Table 9. Band gap of some solids
Material	Eg (eV)
CsAgPSe3	2.55
Cu2HgSnSe4	0.17
ZrSe3	1.1
KSc(SeO3)2	5.4
Pb2P2Se6	1.88
NaH3(SeO3)2	4.95